Experimental results

Experiments find that Gd2Cu1.9Co0.1In (P4/mbm, for Gd) has an ordered moment of 7.13 μB.
Experiment gives Gd3Te2Li3O12 (Ia-3d, powder, for Gd, 2 K) an ordered moment of 6.73 μB.
Experiment gives KCrF3 (C2/m, powder, monoclinic perovskite (I112/m), for Cr, 10 K) an ordered moment of 3.34 μB.
Experiment gives CuFe2S3 (Pnma, orthorhombic cubanite, for Fe) an ordered moment of 3.2 μB.
Experiment gives YbMn2Sb2 (P-3m1, give or take 0.1, by neutron diffraction, for Mn) an ordered moment of 3.6 μB.
Experiments find that NaNiO2 (C2/m, powder, monoclinic Jahn-Teller distorted layered structure, for Ni) has an ordered moment of 1 μB.
Experiment gives Fe2RuGe (F-43m, disordered inverse Heusler (XA, Hg2CuTi type), for Fe, 300 K) an ordered moment of 2.49 μB.
Experiment gives YCo4Ga (P6/mmm, for Co, 293 K) an ordered moment of 1 μB.
Experiment gives Nd3TiSb5 (P63/mcm, by neutron diffraction, on a powder, for Nd) an ordered moment of 2.14 μB.
Experiments find that Dy0.5Y0.5MnO3 (P63cm, for Dy, 1.6 K) has an ordered moment of 3.1 μB.
Experiment gives DySbTe (P4/nmm, powder, ZrSiS/PbFCl type, for Dy, 1.8 K) an ordered moment of 7.43 μB.
Experiment gives TbNi3Ga2 (P6/mmm, for Tb, 1.5 K) an ordered moment of 8.3 μB.